| Material | Band gap (eV) |
|---|---|
| NdInO₃ | 4.13 |
| RbNdTa₂O₇ | 4.54 |
| Nd₂Sn₂O₇ | 3.5 |
| NdPt₃Si | 0 |
| Nd₂SO₂ | 4.28 |
| Nd₂Se₃ | 1.6 |
| NdNiO₃ | 0.2 |
| SrNdCuS₃ | 1.94 |
| NdZnAsO | 1.9 |
| NdSe | 0 |